Rb2Ag2GeSe4 is known to have a gap of 1.83 eV. How wide is the gap in RbHgSbSe3? It's 1.75 eV. RbSmGeSe4 (E_g = 2.2 eV) is a semiconductor. For Rb3Bi2Br9, E_g = 2.62 eV. Rb7Sb3Cl16 has a gap of 3.27 eV. The conduction band of RbSn2Br5 lies around 3.08 eV above its valence band. Take the gap of Rb2CuCl2Br2 to be about 1.88 eV. With a gap of 0.88 eV, RbSb is a semiconductor. Rb is a metal (E_g = 0 eV). Rb4GeP4Se12's gap is about 2.0 eV.